formula & method & value [muB per Cr] \\
\hline
LaCrGe3 (P63/mmc, powder, 1.7 K): Ordered moment per Cr atom in the ferromagnetic state at 1.7 K, refined with the moments canted 32 degrees from c & experiment & 1.31 \\
Cr2CuSe4 (Fd-3m, powder, 5 K): Net magnetisation per Cr atom at 5 K and 7 T (not fully saturated) of CuCr2Se4 with 50% of the Cu replaced by Zn, against a saturated 2.20 muB per Cr without Zn & experiment & 2.14 \\